Values from experiment

- Ti0.5Nb0.5N (Fm-3m): plasma energy (lab-measured) 8.7 eV
- CrFeAs (P-62m, in the basal plane, 6 K): plasma energy (lab-measured) 1.5 eV
- La0.40Y0.60H2 (Fm-3m): plasma energy (lab-measured) 4.3 eV
- BaFe2As2 (Fmmm, in the basal plane, 10 K): plasma energy (lab-measured) 0.58 eV
- La0.75Y0.25H2 (Fm-3m): plasma energy (lab-measured) 4.1 eV
- Au (Fm-3m): plasma energy (lab-measured) 8.4 eV
- LuNi2B2C (I4/mmm, in the basal plane): plasma energy (lab-measured) 3.3 eV